For CuFeO2, E_g = 1.5 eV.

AlFe is a metal (E_g = 0 eV).